Scandia (Sc2O3) has a band gap of 6.0 eV.

Another example is Ba2ScTaO6, with a band gap of 4.66 eV.